Cu2Te exhibits a band gap of 1.04 eV. The conduction band of Cu2MgSn3S8 lies 1.65 eV above its valence band. CuSe2Cl has a band gap of 1.45 eV. The band gap in Cu(OH)Cl amounts to 2.4 eV. What is the band gap of Cu2.03Zn1.04Ge0.66Si0.31Se4? It is about 1.47 eV. Cu3Al2 is a metal ($E_g$ = 0 eV). Consider Rb1.54Cu0.77Ti7.23O16, which has a band gap of 2.35 eV. Cu3DyS3 has a band gap of 1.6 eV. It takes about 1.48 eV to lift an electron across the band gap of MnCu2GeSe4. Cu2ZnSn0.3Ge0.7S4 has a 1.98 eV band gap.